Table 3. Band gap of some solids
Material	$E_g$ (eV)
Pt2Si2Y	0
SrPt2Bi2	0